## LiBr (Fm-3m, 298 K): Relative rise of the thermal conductivity of rock-salt LiBr with pressure, d ln(kappa)/dP, at about 298 K, from measurements up to 2 GPa (positive means that it conducts heat better when compressed)
Measured results
value: 28.9 %/GPa